Table 9. Band gap of some solids
Material	$E_g$ (eV)
EuCu3Fe4O12	0.12
EuCo2P2	0
EuCuBi	0
K2EuSiSe5	2.0
EuH2	1.85
EuTe	2.0
Ca0.999Eu0.001MgSi2O6	7.9
Be13Eu	0
EuNiGe3	0
Eu3Ag2Ge2Se8	2.0